| Material | Band gap (eV) |
|---|---|
| SrPd2Ge2 | 0 |
| Sr5Nb4O15 | 4.04 |
| Sr2CdGe2OS6 | 3.13 |
| SrSn4 | 0 |
| SrGa2Te4 | 0.93 |
| Sr2ZnCu2(SeO)2 | 2.16 |